Table 6. Band gap of some solids
Material	$E_g$ (eV)
HgIn2Se4	1.45
InAs0.81P0.19	0.56
Y2InSbO7	2.62
YbIn5Co	0